Table 7. Forbidden gap of some solids
Material	$E_g$ (eV)
Ga2.5As1.5Se1.5	1.6
Li5AlSe4	3.65
Sn2SbS1.8Se0.2I3	1.6
GeS0.39Se0.61	1.33
Ba2YInSe5	2.31
LiH3(SeO3)2	4.9
LaSbSe2O	1.0
Cu2ZnSnSe4	1.0
CdTl2Se4	0.84
KBiSe2 (alloy)	0.84